Table 3. Band gap of some solids
Material	E_g (eV)
SrSe	3.81
Cu3TaSe4	2.35
Cs2Mo12Se14	0
La2SnSe5	1.65
NdSe	0
K3AgSn3Se8	1.8